The bandgap is 7.5 eV for YAl₃(BO₃)₄, 4.88 eV for (Al0.11Ga0.89)2O3, 3.72 eV for NdVO₄ (zircon), 5.5 eV for Lu₂O₃, 2.65 eV for Zn0.51Ga0.49N0.49O0.51 and 3.6 eV for KTiNbO₅.